Band gap
- EuPt₄Ge₁₂: 0 eV
- Ge₁₂Pt₄Th: 0 eV
- PuPt₂: 0 eV
- platinous sulfide: 0.64 eV
- platinum digermanide (PtGe₂): 0 eV
- LaPt₅: 0 eV
- ScPt₂: 0 eV
- Pt₃In₂: 0 eV
- platinum (Pt): 0 eV
- NdPt₃Si: 0 eV